Laboratory data

- LiYS2 (R-3m): unit cell (experimental) a = 3.9 Å, c = 18.56 Å
- Sm2NiAl4Ge2 (I4/mmm, polycrystal): unit cell (experimental) c = 19.51 Å